Table 3. Bandgap of some solids
Material	Eg (eV)
Ti2In5	0
InHg	0
In0.91Ga0.09As	0.47
CuInS2	1.53
CdIn2Se2S2	1.95
In2Te3	1.0
Ba3In2O5Cu2S1.5Se0.5	1.65
InRh2U2	0
Na2In2SiS6	3.27
InP	1.35